The forbidden gap is 3.5 eV for ZnSnO₃, 2.5 eV for Zn0.07Cd0.93S, 3.1 eV for ZnDy₂S₄, 1.9 eV for YZnAsO, 2.7 eV for ZnSe, 3.16 eV for Li0.2Zn0.8Ge1.2Ga0.8N3, 2.22 eV for Ba₂ZnCu₂(SeO)₂, 1.9 eV for CaZn₂N₂, 2.62 eV for Zn₂In₂S₅ and 0 eV for MgZn.